For CsZnHoTe3, the band gap is about 2.12 eV. For ZnF2, the band gap is around 7.0 eV. For ZnAl2Se4, the band gap is around 3.5 eV. The band gap of LiZnAs (1.51 eV) is narrower than that of Li2ZnGeS4 (4.07 eV). The conduction band of Eu(ZnAs)2 lies around 1.12 eV above its valence band.